In2Te3 has a bandgap of 1.0 eV.

The bandgap of CoIn8Y2 is 0 eV, as it is metallic.

U2Pt2In is a metal, with no bandgap.

The accepted value for the bandgap of InGaS3 is about 2.73 eV.

The bandgap is 2.9 eV in InSbMoO6, against 0.57 eV in In3GaAs4.